Experiment gives BiH10C6I5N2 (P21, 293 K) a unit cell of 18.29 Å³ per atom. Experiment gives TiCo (Pm-3m) a unit cell of a = 2.991 Å. Experiments find that SnS (Pnma, powder, 295 K) has a unit cell of a = 11.19 Å, b = 3.98 Å, c = 4.33 Å. Experiments find that Ho3Co3.25Al0.75 (Cmcm, 295 K) has a unit cell of a = 4.071 Å, b = 10.051 Å, c = 12.935 Å. Experiments find that CsB3H8 (Ama2) has a unit cell of a = 8.872 Å, b = 8.669 Å, c = 7.43 Å, 11.91 Å³ per atom. Experiment gives ZrH2 (I4/mmm, powder, body-centred tetragonal) a unit cell of a = 3.522 Å, c = 4.449 Å. Experiment gives Fe7Pb7F34 (C2/m) a unit cell of a = 16.375 Å, b = 11.233 Å, c = 7.615 Å. Experiments find that NaC2O3N2H3 (P21/m, 150 K) has a unit cell of 10.03 Å³ per atom. Experiments find that RbV4O10 (C2/m) has a unit cell of a = 11.596 Å, b = 3.691 Å, c = 9.723 Å. Experiment gives CsCuUS3 (Cmcm, 153 K) a unit cell of b = 15.172 Å. Experiments find that Na3YCl6 (P21/c, 293 K) has a unit cell of 25.23 Å³ per atom. Experiment gives Rb4Zr3Te16 (C2/c, 293 K) a unit cell of 35.64 Å³ per atom. Experiments find that LaF3 (P-3c1) has a unit cell of a = 7.185 Å, c = 7.351 Å, 13.69 Å³ per atom. Experiments find that GaMo4Se8 (R3m) has a unit cell of a = 7.215 Å, c = 17.447 Å, 20.17 Å³ per atom. Experiment gives Ba0.5K0.5Fe2As2 (I4/mmm, 1.7 K) a unit cell of a = 3.889 Å, c = 13.324 Å. Experiments find that CuH8C4N2O2F2 (P21/c, 150 K) has a unit cell of 9.68 Å³ per atom. Experiments find that As (Cmce) has a unit cell of a = 3.63 Å, b = 10.96 Å, c = 4.45 Å, 22.13 Å³ per atom. Experiments find that CaCN2 (R-3m) has a unit cell of a = 3.701 Å, c = 14.714 Å, 14.54 Å³ per atom. Experiments find that NaCrSe2 (R-3m, 4 K) has a unit cell of a = 3.732 Å, c = 20.237 Å, 20.34 Å³ per atom. Experiments find that MnTe (P63/mmc) has a unit cell of a = 4.38 Å, c = 6.41 Å, 26.62 Å³ per atom. Experiment gives Mg0.9359Li0.0641 (P63/mmc) a unit cell of a = 3.203 Å, c = 5.189 Å. Experiment gives ZnO (P63mc, powder, wurtzite) a unit cell of a = 3.25 Å, c = 5.207 Å. Experiments find that Al2O3 (R-3c) has a unit cell of a = 4.766 Å, c = 13.01 Å, 8.53 Å³ per atom. Experiment gives CdV2O6 (C2/m, powder) a unit cell of a = 9.37 Å, c = 6.955 Å. Experiments find that C4H2N10O6 (P21/c, 150 K) has a unit cell of a = 5.627 Å, b = 9.12 Å, c = 9.553 Å. Experiment gives PrAlO3 (R-3c, powder) a unit cell of a = 5.334 Å, c = 12.984 Å. Experiment gives AuBr (I41/amd) a unit cell of a = 6.94 Å, c = 9.252 Å, 27.85 Å³ per atom. Experiments find that VC (Fm-3m, powder) has a unit cell of a = 4.163 Å. Experiments find that GaFe2Mn (Pm-3m, powder, 295 K) has a unit cell of a = 3.702 Å. Experiment gives Mn3Cr2Si3O12 (Ia-3d) a unit cell of a = 11.78 Å, 10.22 Å³ per atom. Experiments find that Ba3Ta2Cd0.655Ni0.345O9 (P-3m1) has a unit cell of a = 5.841 Å, c = 7.199 Å. Experiment gives Sr3NaNbO6 (R-3c) a unit cell of a = 9.785 Å, c = 11.606 Å.